Uranium diantimonide has no band gap: it is a metal.

UAu₂In is a metallic conductor, and has no band gap.

UPt₄Ge₁₂ is a metallic conductor, and has no band gap.

URuGa is a metallic conductor, and has no band gap.

URhGa is a metal ($E_g$ = 0 eV).

C₂RhU₂ is a metallic conductor, and has no band gap.